Experimental results

Task: give the experimental result for LuNiSb (F-43m, polycrystal, 295 K).
Answer: transverse speed of sound 2.6 km/s

Q: What transverse speed of sound has been measured for Ti0.89Mo0.11 (Im-3m, beta (bcc solid solution))?
A: 2.8 km/s.

Q: What transverse speed of sound has been measured for Ca3Cr2(SiO4)3 (Ia-3d)?
A: 4.9 km/s.

Task: give the experimental result for GeTe (R3m, ceramic, rhombohedral, 300 K).
Answer: transverse speed of sound 2 km/s

Q: What transverse speed of sound has been measured for Ni (Fm-3m, polycrystal, 295 K)?
A: 3 km/s.

Task: give the experimental result for MgSiO3 (Pnma).
Answer: transverse speed of sound 6.6 km/s

Q: What transverse speed of sound has been measured for Ti (P63/mmc, polycrystal)?
A: 3.2 km/s.

Q: What transverse speed of sound has been measured for Al2O3 (R-3c, polycrystal, 298 K)?
A: 6.4 km/s.

Q: What transverse speed of sound has been measured for ZrCoSb (F-43m)?
A: 3.2 km/s.

Q: What transverse speed of sound has been measured for Ru (P63/mmc, 295 K)?
A: 3.9 km/s.

Task: give the experimental result for Bi2S3 (Pnma).
Answer: transverse speed of sound 1.6 km/s